Laboratory data

Researchers measured YCo5 (P6/mmm, 4 K) and found that its saturation moment per atom is 1.3 μB. When TiFeCoSi (F-43m) is measured, the saturation moment per atom is 0.31 μB. When CoPt3 (Fm-3m) is measured, the saturation moment per atom is 0.62 μB. When La2Co15.8Ti1.2 (R-3m) is measured, the saturation moment per atom is 1.1 μB.